Experimental results

composition & method & hole mobility [cm²/(V s)] \\
\hline
CuGaO2 (R-3m, film, Hall, 295 K) & experiment & 0.23 \\
GeTe (R3m, polycrystal, 8.2e+20 carriers per cm³, Hall, 295 K) & experiment & 53 \\
ScCuO2 (R-3m, 3-layer polytype, film, 4.5e+16 carriers per cm³, in the basal plane, Hall, 295 K) & experiment & 0.14 \\
CdTe (F-43m, 295 K) & experiment & 100 \\
HgI2 (P42/nmc, drift, 295 K) & experiment & 4 \\